Band gap
- CuAl0.5Ga0.5O2: 2.84 eV
- BaPd(IO3)4: 1.97 eV
- In2O3: 2.8 eV
- AgIO4: 1.69 eV